| Compound | Band gap (eV) |
|---|---|
| Ta₂NiS₅ | 0.27 |
| GaTaO₄ | 4.61 |
| Ta₇Fe₃B₈ | 0 |
| Ba₂YTaO₆ | 4.6 |
| CaTa₄O₁₁ | 4.4 |
| Ta₃Pt | 0 |
| Tb₂Mo₃Si₄ | 0 |
| KTbSe₄ | 1.65 |
| Ba₂TbBiO₆ | 0.92 |
| TbV₂BiO₈ | 2.62 |